Sr2GaO3CuSe possesses a band gap of 1.86 eV.

Sr2CoGe2S6O is a semiconductor. Its band gap is about 2.77 eV.

For SrGeO3 (Pm-3m), Eg = 2.7 eV.

SrB4O7 exhibits a band gap of 10.33 eV.

The conduction band of Sr2TaInO6 lies about 3.84 eV above its valence band.

For BaSrInO3F, the band gap is 4.08 eV.